For Sr2InSbO6, the band gap is around 4.2 eV.

SrRbFe4As4 is a metallic conductor, and has no band gap.

What is the band gap of Sr2SnS3F2? It is 3.06 eV.

SrIrO3 has no band gap: it is a metal.

Distrontium iridium tetroxide is a semiconductor whose band gap is 0.62 eV.

It takes 0.22 eV to lift an electron across the band gap of SrPd3O4.